The band gap in Ag2BiO3 amounts to 1.25 eV.

YbV2BiO8 is characterized by a band gap of 2.6 eV.